Table 3. Band gap of some solids
Material	Eg (eV)
Ba4SiSb2Se11	1.43
Cr5Si3	0
RuSi0.5Ge0.5	0.2
SmPt3Si	0
Ba2Si5N8	4.43
Si	1.12
OsSi	0.34
MgSiO3	8.8
LaPdSi3	0
Fe3Si5Y2	0